BaCoSO exhibits a band gap of 1.3 eV.

How wide is the band gap in CsIO₃? It's 4.2 eV.